The gap of SrCu₂O₂ is approximately 3.3 eV.

It takes 2.17 eV to lift an electron across the gap of K₂Cu₂ThS₄.

The gap of La₅Cu₆O₄S₇ is around 2.0 eV.

BiCuTeO possesses a gap of 0.4 eV.

The valence and conduction bands of CuGe₂P₃ are separated by 0.9 eV.

Another example is copper(II) tungstate (CuWO₄), with a gap of 2.3 eV.